| Compound | E_g (eV) |
|---|---|
| IrSi₃As₃ | 1.2 |
| IrOs₃ | 0 |
| IrW₃ | 0 |
| IrNb | 0 |
| Ta₃Ir | 0 |
| IrV₂ | 0 |